compound & method & value [K/atm] \\
\hline
Zn (P63/mmc): Initial slope dTm/dP of the melting (freezing) temperature of zinc with pressure, near 1 atm; positive means the melting point rises under pressure & experiment & 0.0043 \\